Researchers measured CdS (P63mc, on a bulk sample) and found that its piezoelectric coefficient d33 is 10.32 pC/N.

When MgNH16PO10 (Pmn21, along c, at room temperature, by the inverse piezoelectric effect, on a poled single crystal) is measured, the piezoelectric coefficient d33 is 3.5 pC/N.